Laboratory data

As measured, Nb2SnC (P63/mmc) is found to have a Young's modulus of 216 GPa.
Nb2AlC (P63/mmc, polycrystal) was studied experimentally, and its Young's modulus equals 286 GPa.
Ti (P63/mmc, 298 K) was studied experimentally, and its Young's modulus equals 116.9 GPa.
VSi2 (P6222) was studied experimentally, and its Young's modulus equals 342.6 GPa.
As measured, ZrV2 (Fd-3m) is found to have a Young's modulus of 54.5 GPa.
CrI3 (C2/m, nanostructure, 2 layers, in the basal plane, 295 K) was studied experimentally, and its Young's modulus equals 43.4 GPa.
As measured, Fe4.94Ni7.06 (Fm-3m) is found to have a Young's modulus of 176 GPa.
Sm2Zr2O7 (Fd-3m, polycrystal, 100% dense) was studied experimentally, and its Young's modulus equals 220.1 GPa.
SiO2 (P3221) was studied experimentally, and its Young's modulus equals 95.6 GPa.
As measured, Al2O3 (Pna21, film, along c) is found to have a Young's modulus of 356.8 GPa.
C (Fd-3m) was studied experimentally, and its Young's modulus equals 1143 GPa.
Si3N4 (Fd-3m, ceramic, cubic spinel (gamma)) was studied experimentally, and its Young's modulus equals 583.8 GPa.
As measured, Ce0.9Lu0.1O1.95 (Fm-3m, doped, cubic fluorite) is found to have a Young's modulus of 219 GPa.
Nb1.08Mn1.92 (P63/mmc) was studied experimentally, and its Young's modulus equals 203 GPa.
Na2Ga6Te10 (R32, polycrystal, 94% dense, 295 K) was studied experimentally, and its Young's modulus equals 33.8 GPa.
SmPO4 (P21/c, polycrystal) was studied experimentally, and its Young's modulus equals 160 GPa.